Laboratory data

Task: give the experimental result for NiFe1.6Al0.4O4 (Fd-3m).
Answer: unit cell a = 8.268 Å